For Mn3Si, the bandgap is zero.

SiSe2 is a semiconductor whose bandgap is around 2.4 eV.